What is the band gap of PdP2? It is 0.65 eV. For ZnGeP2, the band gap is around 2.2 eV. PdPS has a band gap of 1.4 eV. Pd3P is metallic, so its band gap is 0 eV. RuPAs is characterized by a band gap of 0.8 eV. The band gap of LaRhP is 0 eV, as it is metallic. NaB3P2S10 has a 3.42 eV band gap. What is the band gap of FeSi4P4? It is 1.18 eV. The band gap of SrPd2P2 is 0 eV, as it is metallic. How wide is the band gap in Li4P2S6? It's 3.74 eV.